strontium dichloride
Band gap: 7.5 eV

cadmium chloride
Band gap: 6.4 eV

Pb2TiOF(SeO3)2Cl
Band gap: 3.34 eV

Ca2FeClO3
Band gap: 2.19 eV

Hg3S2Cl2
Band gap: 2.56 eV

lead chlorofluoride (PbClF)
Band gap: 5.2 eV

table salt
Band gap: 8.7 eV

thallium monochloride (TlCl)
Band gap: 3.2 eV

CsSnCl1.5Br1.5
Band gap: 2.26 eV

Hg3Te2UCl6
Band gap: 2.6 eV